Forbidden gap
- Cd0.95Mn0.05Te: 1.66 eV
- La₂MnNiO₆: 1.4 eV